Measured properties

formula	thermal conductivity (measured) [W/(m K)]
GaN (P63mc, 295 K)	230
Pb0.7Sn0.3Te0.1Se0.9 (Fm-3m, subtracted, 295 K)	0.7
GaN (P63mc, 300 K)	210
KP(HO2)2 (I-42d, along c, 295 K)	1.4
InI (Cmcm, 300 K)	0.58